Take the band gap of SbSI to be around 1.84 eV. Eg(Na0.3K0.7Ag2PS4) = 2.89 eV. Going from Ag₆PS₅Br to SrGa₂S₄, the band gap rises from 1.95 eV to 4.4 eV. Co0.3333TiS2 is a metallic conductor, and has no band gap. LiGaSiS₄ possesses a band gap of 4.11 eV.